CeAl3Pd2 (P6/mmm, at a low temperature, by neutron diffraction, on an annealed polycrystal, for Ce) by measurement -> ordered moment 0.47 μB
Mn2P (P-62m, powder, for Mn) by measurement -> ordered moment 0.84 μB
Ru2MnSn (Fm-3m, powder, for Mn, 15 K) by measurement -> ordered moment 3.4 μB
NaMnO2 (P-1, powder, for Mn) by measurement -> ordered moment 2.92 μB
TbMn6Sn6 (P6/mmm, for Mn) by measurement -> ordered moment 2.39 μB
CeRhC2 (P43, a root mean square over the incommensurate structure, at 0.3 K, by neutron diffraction, on a powder, for Ce) by measurement -> ordered moment 0.682 μB
TbAlNi (P-62m, for Tb, 2 K) by measurement -> ordered moment 8.1 μB
Mn2As (P4/nmm, powder, for Mn) by measurement -> ordered moment 3.5 μB
CaFe2As2 (Fmmm, orthorhombic low-temperature phase, for Fe) by measurement -> ordered moment 0.8 μB
UBi (Fm-3m, for U) by measurement -> ordered moment 3 μB
Co2Ti0.4V0.6Al (Fm-3m, for Co) by measurement -> ordered moment 0.68 μB
TlCu1.84Fe0.16Se2 (I4/mmm, ThCr2Si2-type body-centred tetragonal, for Fe) by measurement -> ordered moment 1.5 μB